{"formula": "V4O7 (P-1)", "source": "experimental", "unit cell": "c = 7.007 Å"}
{"formula": "InGa(CuTe2)2 (I-42d)", "source": "experimental", "unit cell": "a = 6.119 Å, c = 12.196 Å"}
{"formula": "NiPS (P213)", "source": "experimental", "unit cell": "a = 5.544 Å"}
{"formula": "Ce3Sn13Rh4 (Pm-3n)", "source": "experimental", "unit cell": "a = 9.708 Å, 22.87 Å³ per atom"}
{"formula": "GdPdBi (F-43m)", "source": "experimental", "unit cell": "a = 6.68 Å"}
{"formula": "Mg6Ni16As7 (Fm-3m)", "source": "experimental", "unit cell": "a = 11.479 Å"}
{"formula": "KCl (Fm-3m, powder)", "source": "experimental", "unit cell": "a = 6.293 Å"}
{"formula": "Te3P2O11 (P21/c)", "source": "experimental", "unit cell": "13.78 Å³ per atom"}